How wide is the forbidden gap in HfS1.6Se0.4? It's about 1.73 eV. How wide is the forbidden gap in KBiSe2 (alloy)? It's about 0.84 eV. The forbidden gap is 2.38 eV in Zn0.51Mn0.49Ga2Se4, against 2.18 eV in Li2BaSnSe4. For Se0.5Te0.5, E_g = 0.75 eV. Another example is CuBi(PSe3)2, with a forbidden gap of around 1.2 eV.